## GaTe (C2/m): Height above the valence band maximum of the shallow acceptor level in undoped GaTe, tentatively assigned to the (0/-) transition of the Ga vacancy (Ga site not identified)
Measured results
value: 0.14 eV

## GaCuS2 (I-42d, film): Optical (sub-gap absorption) energy of the Fe-induced intermediate band in CuGa1-xFexS2 with x = 0.1 (10% of Ga replaced by Fe); the undoped film's direct gap is 2.43 eV
Measured results
value: 1.49 eV

## AlNi (Pm-3m): Binding enthalpy between an isolated In atom on an Al site of B2 NiAl (trace In, dilute limit) and a Ni vacancy in its first neighbour shell; positive means attraction. Lower end of the measured range of 0.18 to 0.24 eV
Measured results
value: 0.18 eV

## HgSe (F-43m): Approximate energy of the resonant donor level of dilute Co (under 1 at%, on Hg sites) in HgSe, lying inside the conduction band (positive: above the band's bottom)
Measured results
value: 0.09 eV

## BaTiO3 (P4mm, in the basal plane): Room-temperature band gap of tetragonal (P4mm) BaTiO3 for light polarised perpendicular to the ferroelectric axis, against 3.38 eV along it, a splitting that the cubic phase cannot have; estimated indirectly from an exponential absorption edge
Measured results
value: 3.27 eV

## AlCuTe2 (I-42d, 295 K): Band-gap bowing parameter of CuAl(x)In(1-x)Te2 at 295 K: the x² coefficient in Eg = 0.97 + 0.59x + 0.50x² eV, which describes gaps measured from x = 0 to 1 (x is the Al fraction). Replacing Al by In lowers the gap; positive bowing means the gap lies below the straight line between CuAlTe2 and CuInTe2
Measured results
value: 0.5 eV

## InCuS2 (I-42d, film, 295 K): Height of the Sn-induced intermediate band above the valence-band maximum of CuInS2 with 4% of the In replaced by Sn, from the extra room-temperature photoluminescence peak (approximate)
Measured results
value: 0.78 eV

## Na3Sb (P63/mmc, film): Electron affinity (vacuum level minus conduction-band minimum) of a Na3Sb photocathode film with no defined face: upper end of the 2.0 to 2.4 eV range estimated from measured photoemission
Measured results
value: 2.4 eV

## Bi2O3 (P21/c, nanostructure): Direct band gap (approximate) of alpha-Bi2O3 thinned to a monolayer nanosheet of sub-nanometre thickness; the gap itself, not a shift from the bulk (face and exact thickness not given in the abstract)
Measured results
value: 3.5 eV

## SiC (P63mc, 6-layer polytype): lowest indirect exciton gap of the 6H polytype of SiC, with 33% hexagonal stacking
Measured results
value: 3.023 eV

## CdS (P63mc, wurtzite): C3
Measured results
value: 1.3 eV

## BaF2 (Fm-3m): Approximate photon energy of an extra weak emission band in BaF2 with up to 5 mol% La on Ba sites, assigned to a transition from the charge-compensating interstitial fluoride level to the Ba 5p core band; it lies above the main valence-to-core emission bands at 6.3 and 5.6 eV
Measured results
value: 7.2 eV

## Cu2GeS3 (Cc, film): Band gap of Cu2GeS3 in its cubic form (the sphalerite-type form with Cu and Ge disordered over shared sites), grown below 500 °C. This is the gap itself, not a shift: it lies 0.32 eV below the 1.55 eV of the ordered monoclinic form in the same study
Measured results
value: 1.23 eV

## SiC (F-43m, 3-layer polytype): Migration energy of interstitial Mn (carbon-coordinated tetrahedral site) in SiC, upper end of the 1.9-2.7 eV range estimated from the site changes of trace implanted Mn on annealing at 500-700 degC
Measured results
value: 2.7 eV

## PbSe (Fm-3m, film, 77 K): Uniaxial deformation potential Du of the L-point band gap (conduction minus valence band) under biaxial (111) strain, per unit strain. Gap of the [111] valley minus gap of the oblique valleys = (8/9)*Du*(e_normal - e_inplane), tensile strain positive; negative Du means in-plane tension leaves the oblique valleys with the smaller gap
Measured results
value: -1.3 eV

## AlV2O4 (Fd-3m): Approximate activation energy of electrical conduction (not an optical gap) in cubic Fd-3m AlV2O4 above its 700 K transition, down from 0.39 eV in the charge-ordered rhombohedral phase below it
Measured results
value: 0.26 eV